| Compound | $E_g$ (eV) |
|---|---|
| CdTl2Se4 | 0.84 |
| YCuOSe | 2.58 |
| NaSc(SeO3)2 | 5.5 |
| cadmium phosphorus triselenide (Cd2P2Se6) | 2.28 |